formula	value (measured) [1/Mbar]
U2InPt2 (P42/mnm, powder, 295 K): volume compressibility, -(1/V) dV/dp	0.682